Values from experiment

formula & method & value [K] \\
\hline
Pr(MnSi)2 (I4/mmm): Curie temperature (antiferromagnetic to ferromagnetic order of the Mn sublattice on cooling) of the end member PrMn2Ge2, with all of the Si replaced by Ge (x = 1); unsubstituted PrMn2Si2 is an antiferromagnet & experiment & 328 \\
Fe3Si (Fm-3m, polycrystal): Ferromagnetic Curie temperature of Co2FeSi (two thirds of the Fe in Fe3Si replaced by Co) & experiment & 1045 \\
FeSn2 (I4/mcm): Temperature below which the collinear C-type antiferromagnetic order of FeSn2 turns into a non-collinear (canted) antiferromagnetic order, with successive Fe spins along c about 18 degrees apart around [110]; uncertainty 1 K & experiment & 93 \\
Th (Fm-3m): Temperature at which fcc Th transforms to bcc on heating at ambient pressure (bcc is stable above it), from Chiotti and Dooley's measurements extrapolated to zero carbon content, +/-10 K & experiment & 1623 \\
BaPbO3 (Imma, powder): Tetragonal-to-cubic transition temperature (loss of octahedral-tilt order on heating) of Ba0.8Sr0.2PbO3 (20% of Ba replaced by Sr); Sr raises it from 733 K in pure BaPbO3 & experiment & 793 \\
Zr (Im-3m): Temperature at which hcp (alpha) zirconium transforms to bcc (beta) on rapid heating (1800 to 4000 K/s) in vacuum; bcc is the stable phase above it and hcp below (estimated inaccuracy 10 K) & experiment & 1147 \\
Nb3CrS6 (P6322): Chiral helimagnetic ordering temperature of nearly stoichiometric CrxNb3S6 with 0.8% of the Cr missing (x = 0.992), the reference point for crystals with more Cr vacancies & experiment & 133 \\
NbSe2 (P63/mmc): Superconducting transition temperature of 2H-NbSe1.8S0.2 (10% of Se replaced by S, about 150 ppm Fe), down from 7.2 K without S & experiment & 6.2 \\
Ba3Cr2O8 (R-3m): Cooperative Jahn-Teller (orbital ordering, R-3m to C2/c) transition temperature with all Ba replaced by Sr (Sr3Cr2O8): 285 K, up from 70 K in Ba3Cr2O8; the transition vanishes at intermediate Sr contents & experiment & 285 \\
Ca(FeAs)2 (I4/mmm): Temperature, on warming, of the first-order transition from collapsed tetragonal (short c axis) back to tetragonal with 2.7% of the Fe in CaFe2As2 replaced by Ru; it rises with Ru content & experiment & 90 \\
BaTiO3 (P4mm): Temperature of the orthorhombic to tetragonal ferroelectric transition (on heating) with 5% of Ba replaced by Pb, down from 291 K for pure BaTiO3 in the same study & experiment & 252 \\
Al(FeB)2 (Cmmm): Antiferromagnetic Neel temperature, above the ferromagnetic transitions, with Mn on 36% of the Fe sites & experiment & 320 \\
BaCoF4 (Cmc21): Néel temperature of bulk BaCoF4, below which the Co spins form a collinear antiferromagnet with the moments along the polar c axis (5.85 Å); the antiferromagnetic coupling is strongest within the puckered (010) sheets, and two stackings of the sheets (phases A and B) order at this same temperature & experiment & 69.6 \\
Sb (R-3m): Melting temperature of rhombohedral (A7) Sb at 5 to 5.7 GPa, where its melting line ends at the triple point with the liquid and the high-pressure phase (approximate value); pressure lowers it from 904 K at ambient pressure & experiment & 830 \\
PdS2 (Pbca): Superconducting critical temperature of metallic pyrite-type PdS2 at 37.4 GPa, the maximum of its dome against pressure; the ambient Pbca form is a semiconductor, which turns metallic near 7 GPa before becoming pyrite-type near 16 GPa & experiment & 8 \\
MnCo2Si (Fm-3m, polycrystal): Ferromagnetic Curie temperature of MnCo0.1Fe1.9Si, with Fe in place of 95% of the Co & experiment & 298 \\
Ta6Fe7 (R-3m): Néel temperature (antiferromagnetic order, approximate) of near-equiatomic mu-phase NbFe, in which all Ta is replaced by Nb (x = 1); it is lower than the roughly 320 K of mu-phase TaFe (x = 0) & experiment & 280 \\
Mn3AlC (Pm-3m, powder): Temperature below which Mn3Ga0.97Al0.03C (Mn3AlC with 97% of the Al replaced by Ga) is antiferromagnetic: transition on cooling from the intermediate magnetic phase, which lies below the ferromagnetic one, to the antiferromagnetic phase & experiment & 130 \\
Sr2Fe2S2OF2 (I4/mmm, powder): Néel temperature of Sr2F2Fe2OS2, below which the Fe spins order antiferromagnetically within each Fe plane (quasi-two-dimensional, non-collinear two-k order with k1 = (1/2, 0, 1/2) and k2 = (0, 1/2, 1/2); correlations between planes are short-ranged) & experiment & 106 \\
MnNi (Pm-3m, polycrystal): Martensite start temperature Ms (cubic B2 to 14M martensite on cooling) with 20% of the Mn replaced by Al (Ni50Mn40Al10), down from 970 K in undoped NiMn & experiment & 635 \\
Mn2AlB2 (Cmmm): Néel temperature (antiferromagnetic order) of Mn2AlB2 with none of the Mn replaced by Fe & experiment & 313 \\
MgB2 (P6/mmm): Superconducting transition temperature of MgB2 with 3.2% of the Mg replaced by Fe, in a weakly ferromagnetic crystal that falls below the trend of the others (38.8 K undoped) & experiment & 26.1 \\
Na3Co2SbO6 (C2/m): Néel temperature of single crystals, below which the Co spins order antiferromagnetically with k = (1/2, 1/2, 0): zigzag order within each honeycomb plane, with successive planes stacked in phase along c & experiment & 5 \\
Nd (P63/mmc, polycrystal): Néel temperature (antiferromagnetic order) of dhcp Nd with 16 at.% of the Nd replaced by La, down from 19 K in pure Nd & experiment & 14.1 \\
NbB2 (P6/mmm, polycrystal): Superconducting transition temperature (resistive onset) of arc-melted NbB2 with 75% of the Nb replaced by Mo & experiment & 8.05 \\
Co3(SnS)2 (R-3m): Ferromagnetic Curie temperature (moments along c) with 13% of the S replaced by Se (Co3Sn2S1.74Se0.26), down from 181.6 K without Se & experiment & 172.7 \\
TiAu (Pm-3m, polycrystal): Néel temperature of the orthorhombic Pmma (B19) form of TiAu, below which it has long-range itinerant antiferromagnetic order (uncertainty 2 K) & experiment & 36 \\
FeTe (P63/mmc, nanostructure, 30 nm): Ferromagnetic ordering (Curie) temperature of the unchanged hexagonal NiAs-type (P63/mmc) FeTe, 30 nm thick plate; tetragonal P4/nmm plates of similar thickness in the same study are instead antiferromagnetic below about 70 K & experiment & 220 \\
MnSO4 (Cmcm, powder): Approximate Néel temperature of MnSO4, from the magnetic satellite peaks of its antiferromagnetic cone spiral, in which ferromagnetic (001) Mn sheets are coupled antiparallel to adjacent sheets & experiment & 10 \\
Cr (Im-3m, polycrystal): Néel temperature (commensurate antiferromagnetic order) of bcc Cr with 14.2 at.% Fe, down from 311 K in pure Cr & experiment & 65 \\
SrHfO3 (Pnma, powder): Approximate temperature from which SrHfO3 (Pnma at room temperature) is tetragonal I4/mcm on heating, after the Cmcm to I4/mcm octahedral tilt transition & experiment & 1000 \\
S (R-3): Phase boundary between the trigonal chain form of sulfur (S-II, P3221) and the rhombohedral S6 ring form (S-VI, R-3) at 7-11 GPa: the temperature above which P3221 sulfur turns into R-3 sulfur on heating, R-3 being the higher-temperature phase (lower bound over that pressure range) & experiment & 650 \\